Experimental results

formula & method & bulk modulus [GPa] \\
\hline
C4H12Cl2PtS2 (P21/c, powder, 295 K) & experiment & 8.1 \\
Y0.992La0.008As0.994P0.006O4 (I41/amd, 295 K) & experiment & 142 \\
Fe2SiO4 (Fd-3m, powder, gamma (spinel)) & experiment & 189 \\
Ti0.27V0.73 (Im-3m, 298 K) & experiment & 138.1 \\
BaTiO3 (Amm2, powder, orthorhombic perovskite, 225 K) & experiment & 116 \\
As2O3 (P21/c, fitted together with its high-pressure forms, by compression) & experiment & 15.4 \\
OsB2 (Pmmn) & experiment & 365 \\
KAlSi2O6 (I41/a, powder) & experiment & 45 \\
TaB (Cmcm) & experiment & 302 \\
CrN2 (P63/mmc) & experiment & 286 \\
MoSe2 (P63/mmc, 2H) & experiment & 45.7 \\
HgSe (F-43m, zinc blende) & experiment & 51.6 \\
EuB6 (Pm-3m, powder, 295 K) & experiment & 139 \\
CuAu (Fm-3m) & experiment & 163 \\
Mg3Sb0.995Bi0.995Te0.01 (P-3m1) & experiment & 45.3 \\
Lu2Ir2O7 (Fd-3m, powder, pyrochlore, 300 K) & experiment & 210.4 \\
Na2O (Fm-3m, powder) & experiment & 55.6 \\
Mo0.5W0.5C (P-6m2) & experiment & 399.9 \\
Ti4Co2O (Fd-3m, powder, 295 K) & experiment & 192 \\
Na2Ga6Te10 (R32, ceramic, filled beta-Mn type, Na2Ga6Te10 type, 298 K) & experiment & 20.4 \\
HfIr3 (Pm-3m) & experiment & 297.9 \\
Ca0.9988Sr0.0012CO3 (Pnma) & experiment & 71 \\
Ba2YCu3O7 (Pmmm, powder, 0 K) & experiment & 106 \\
C6I6 (P21/c, powder) & experiment & 10.3 \\